| composition | unit cell, measured |
|---|---|
| LuCu4Au (F-43m, polycrystal, 295 K) | a = 7.051 Å |
| Ni3Se2 (R32) | a = 6.028 Å, c = 7.249 Å |
| Ho7Te2Au2 (C2/m, 273 K) | 26.95 Å³ per atom |
| HgH3C5I2Br2N (C2/c, 293 K) | 20.76 Å³ per atom |
| BaSi2 (P6/mmm) | a = 4.39 Å, c = 4.83 Å, 26.87 Å³ per atom |
| BaSiN2 (Cmce, 150 K) | a = 5.605 Å, b = 11.361 Å, c = 7.585 Å |
| C6H7O4NCl2 (P21/c, 293 K) | 11.26 Å³ per atom |
| NaFeF4 (P21/c) | a = 7.908 Å, b = 5.351 Å, c = 7.531 Å |
| CsFe2Se3 (Cmcm, 4 K) | a = 9.71 Å |
| PrPtCd (P-62m, powder) | a = 7.623 Å |
| Ca2SiO4 (Pnma, ceramic, gamma (olivine type)) | a = 5.076 Å, b = 11.214 Å, c = 6.758 Å |
| Co(HO)2 (P-3m1, powder, 293 K) | a = 3.178 Å, c = 4.642 Å |
| LiVPO4F (P-1, powder, triclinic tavorite-type, 300 K) | a = 5.173 Å, b = 5.308 Å, c = 7.261 Å |
| CaFe2As2 (I4/mmm, tetragonal ThCr2Si2-type, 297 K) | c = 11.73 Å |
| LiMgP (F-43m) | a = 6.005 Å |
| CoH2Cl2O (Pnma, 298 K) | a = 8.821 Å, b = 3.543 Å, c = 11.294 Å, 14.71 Å³ per atom |
| Fe4.2Ni4.8S8 (Fm-3m, powder, cubic pentlandite) | a = 10.105 Å |
| Ti2Ni (Fd-3m, powder) | a = 11.319 Å |
| EuAgIn (Imm2) | a = 4.93 Å, b = 7.816 Å, c = 8.442 Å |
| Ca2Ce3CF3 (R3) | a = 7.131 Å, c = 69.4 Å, 37.73 Å³ per atom |
| PrSi2Mo2C (P4/mmm, 295 K) | a = 4.214 Å, c = 5.409 Å, 16.01 Å³ per atom |
| Zn4B6SO12 (I-43m, 100 K) | a = 7.635 Å, 9.67 Å³ per atom |
| MoH12C5S2Cl3O (Pnma, 100 K) | a = 12.28 Å, b = 12.758 Å, c = 7.612 Å, 12.42 Å³ per atom |
| Sc3InN (Pm-3m) | a = 4.448 Å |
| La2Co3 (Cmce) | a = 4.853 Å, b = 10.35 Å, c = 7.801 Å |
| MnTe6O13 (R-3, 298 K) | a = 10.251 Å, c = 19.22 Å, 14.57 Å³ per atom |
| K2S (Fm-3m) | a = 7.391 Å, 33.65 Å³ per atom |
| Rb2PH5O6 (P21/c, 100 K) | 12.24 Å³ per atom |
| UMn2 (Fd-3m) | a = 7.163 Å, 15.31 Å³ per atom |
| NaNp2F9 (Pnma) | a = 8.617 Å, b = 11.274 Å, c = 6.955 Å, 14.08 Å³ per atom |
| LiAuS (Fddd, 153 K) | a = 8.925 Å, b = 8.969 Å, c = 11.206 Å, 18.69 Å³ per atom |
| Li2Si2O5 (Cc) | 11.35 Å³ per atom |